[lab-measured] AgSbTe2 (Fm-3m, optical reflectance): band gap = 0.3 eV